Some typical values of the bandgap are 0.8 eV for Ca3GeO, 2.6 eV for CrVO4, 3.2 eV for CuCrO2, 0.38 eV for Gd4Ti(SeO)4, 0 eV for LaNiO3, 2.91 eV for CeScO3, 3.21 eV for Ag2WO4, 5.33 eV for Zn2BHO4, 2.3 eV for CdFe2O4 and 0.8 eV for BiCuSeO.